The bandgap of thorium is 0 eV, as it is metallic. C2CoTh is a metal, with no bandgap.